Palladium monohydride is a metal, with no bandgap.

For C2H8CdI2N4S2, E_g = 3.83 eV.